It takes 2.13 eV to lift an electron across the band gap of TlErP₂Se₆. Cadmium phosphorus triselenide has a band gap of 2.28 eV. For lithium cobalt phosphate (LiCoPO₄), Eg = 4.6 eV. Niobium monophosphide has no band gap: it is a metal.